Values from experiment

Task: give the experimental result for HoP5O14 (Pnma).
Answer: unit cell a = 8.73 Å, b = 12.71 Å, c = 8.93 Å, 12.4 Å³ per atom

Q: What unit cell has been measured for H9C3NCl (P21/c, 100 K)?
A: 8.9 Å³ per atom.

Q: What unit cell has been measured for Cd4Te3Se (F-43m)?
A: a = 6.38 Å.

Task: give the experimental result for YbCu2 (Imma).
Answer: unit cell a = 4.29 Å, b = 6.9 Å, c = 7.39 Å, 18.2 Å³ per atom

Q: What unit cell has been measured for Na3Mn2SbO6 (C2/m, powder, 298 K)?
A: a = 5.49 Å, b = 9.48 Å, c = 5.71 Å.

Q: What unit cell has been measured for NdScO3 (Pnma)?
A: a = 5.78 Å, b = 8.01 Å, c = 5.58 Å.

Q: What unit cell has been measured for AgGaS2 (I-42d)?
A: a = 5.74 Å, c = 10.26 Å.

Task: give the experimental result for Nb3Sb (Pm-3n).
Answer: unit cell a = 5.26 Å, 18.2 Å³ per atom

Q: What unit cell has been measured for Dy4CrGa12 (Im-3m)?
A: a = 8.57 Å.

Task: give the experimental result for Cs3Sb2N3O9F6 (C2/c).
Answer: unit cell 18.2 Å³ per atom

Q: What unit cell has been measured for H6C6NCl (Pnma, 120 K)?
A: a = 8.59 Å, b = 7.24 Å, c = 9.19 Å, 10.2 Å³ per atom.

Task: give the experimental result for NaSi6 (Cmcm).
Answer: unit cell a = 4.08 Å, b = 10.58 Å, c = 12.28 Å

Q: What unit cell has been measured for NaNO3 (R-3c, 100 K)?
A: a = 5.07 Å, c = 16.58 Å.

Task: give the experimental result for Bi3Se4 (R-3m, powder).
Answer: unit cell a = 4.23 Å, c = 40.4 Å

Q: What unit cell has been measured for Nd2Ti2O7 (P21, 293 K)?
A: 12.3 Å³ per atom.

Task: give the experimental result for Ga1.625In0.375O3 (C2/m, monoclinic beta-Ga2O3 type, C2/m setting).
Answer: unit cell a = 12.47 Å, b = 3.1 Å, c = 5.87 Å